For SrNi₅As₃, the band gap is zero. YbNi₂Ge₂ has no band gap: it is a metal. Consider nickel fluoride, which has a band gap of around 9.0 eV. CeNi₅ has a band gap of 0 eV. It is a metal. CoNi₂S₄ is a metal, with no band gap. It takes 3.34 eV to lift an electron across the band gap of nickel(II) aluminate.